CaFe4Sb12 has a band gap of 0 eV. It is a metal.

LuFeO3 is a semiconductor. Its band gap is 2.06 eV.

PrFe4As12 has no band gap: it is a metal.

PrFeO3 possesses a band gap of around 1.99 eV.

LuFe2O4 is characterized by a band gap of 0.5 eV.

How wide is the band gap in FePS? It's approximately 0.25 eV.